FeNb₄Se₈ has a band gap of 0 eV. It is a metal. Al(FeB)₂ has a band gap of 0 eV. It is a metal. Take the band gap of Bi₆Fe₂Ti₃O₁₈ to be 2.5 eV. The band gap of CaCsFe₄As₄ is 0 eV, as it is metallic.